Cobalt monoboride is a metal, with no band gap. UCo2Ge2 is metallic, so its band gap is 0 eV. It takes 0.23 eV to lift an electron across the band gap of cobalt triantimonide. Take the band gap of cobalt diphosphide (CoP2) to be about 0.34 eV.